Li₃SrMnN₃ exhibits a bandgap of 1.11 eV.

The bandgap in YN amounts to 1.5 eV.